Experimental results

formula, source, unit cell
TaB (Cmcm), lab-measured, "a = 3.275 Å, b = 8.66 Å, c = 3.153 Å"
"H11C5SN3 (P21/c, 213 K)", lab-measured, 9.18 Å³ per atom
"GdVO4 (I41/amd, powder)", lab-measured, "a = 7.199 Å, c = 6.335 Å"
K3Ta3Si2O13 (P-62m), lab-measured, "a = 9.066 Å, c = 7.873 Å, 13.34 Å³ per atom"
CaZn2Sb2 (P-3m1), lab-measured, a = 4.441 Å
"LaNi4Mn (P6/mmm, 20 K)", lab-measured, "a = 5.069 Å, c = 4.053 Å"
"H3CN2O (C2/c, 295 K)", lab-measured, 7.27 Å³ per atom
"MgB4O7 (Cmcm, 293 K)", lab-measured, "a = 10.848 Å, b = 6.513 Å, c = 5.144 Å"